Take the gap of MnC2(SN)2 to be 4.2 eV.

MnGa4 has no gap: it is a metal.

Take the gap of MnCN2 to be around 3.4 eV.

Ca3Mn2O7 possesses a gap of around 1.29 eV.